BaBrF (P4/nmm) | measured | elastic constant C66 25 GPa
MgF2 (P42/mnm, 298 K) | measured | elastic constant C66 96 GPa
LaF3 (P-3c1) | measured | elastic constant C66 46 GPa
CaNdGa3O7 (P-421m, 295 K) | measured | elastic constant C66 61 GPa